Reported measurements

Ba2NiMoO6 (Fm-3m) | experimental | unit cell a = 8.049 Å, 13.03 Å³ per atom
H12C6SN2O5 (P-1, 100 K) | experimental | unit cell 8.58 Å³ per atom
SnI2 (C2/m) | experimental | unit cell c = 10.87 Å
GaCl2 (Pnna) | experimental | unit cell a = 7.223 Å, b = 9.721 Å, c = 9.542 Å, 27.92 Å³ per atom
C7H7N2O3 (P-1, 100 K) | experimental | unit cell 9.08 Å³ per atom
C7H7NO2S4 (P21/c, 100 K) | experimental | unit cell 11.97 Å³ per atom
Zr0.9048Sc0.0952O1.9524 (P42/nmc, nanostructure) | experimental | unit cell c = 5.138 Å
Cu69Al17Mn14 (Fm-3m, L2_1-type ordered BCC (Heusler), off-stoichiometric, 300 K) | experimental | unit cell a = 5.896 Å
FeSbO4 (P42/mnm, powder, trirutile-type tetragonal) | experimental | unit cell a = 4.634 Å, c = 9.219 Å
CsNb6I11 (P6322) | experimental | unit cell a = 11.007 Å, c = 11.894 Å, 34.67 Å³ per atom
Na2BeO2 (P21) | experimental | unit cell 11.89 Å³ per atom
Al2O3 (R-3c, 298 K) | experimental | unit cell a = 4.758 Å, c = 12.99 Å, 8.49 Å³ per atom